Some typical values of the band gap are 1.3 eV for Cu2ZnSn0.8Si0.2Se4, 4.1 eV for K₃Ta₃Si₂O₁₃, 0 eV for UIrSi₃, 0.87 eV for Ca₃SiO, 3.04 eV for CZSiS and 0 eV for pentatungsten trisilicide.